LaFS0.51Se0.49 is known to have a band gap of 2.35 eV.

K2CdSnS4 (Eg = 2.2 eV) is a semiconductor.